In the laboratory, Ca(CoAs)2 (I4/mmm, for Co, 10 K) shows an ordered moment of 0.37 μB. According to lab measurements, LaV0.09Cr0.91Ge3 (P63/mmc, hexagonal perovskite type, for Cr, 2 K) has an ordered moment of 0.81 μB. According to lab measurements, MnF2 (P42/mnm, powder, for Mn) has an ordered moment of 5.12 μB. According to lab measurements, FeP (Pnma, MnP-type orthorhombic, helimagnetic, for Fe) has an ordered moment of 0.46 μB.